Measured properties

Measurements on Zn0.714Ga0.195S (F-43m) yield a unit cell of a = 5.37 Å.
By experiment, one obtains for Ag2Se (P212121, powder) a unit cell of a = 4.35 Å, b = 7.075 Å, c = 7.769 Å.
By experiment, one obtains for Zr0.67Ti0.33O2 (P42/nmc) a unit cell of a = 3.537 Å, c = 5.228 Å.
By experiment, one obtains for Ca4Al6SO16 (I23) a unit cell of a = 9.19 Å, 14.37 Å³ per atom.
Measurements on MgFe2O4 (Fd-3m, 298 K) yield a unit cell of a = 8.396 Å.
Measurements on C5H6O2N3Cl (P-1, 100 K) yield a unit cell of 10.45 Å³ per atom.
Measurements on TaB2 (P6/mmm) yield a unit cell of a = 3.06 Å, c = 3.293 Å, 8.90 Å³ per atom.
Measurements on Sb2TeF14 (P21/c) yield a unit cell of 15.28 Å³ per atom.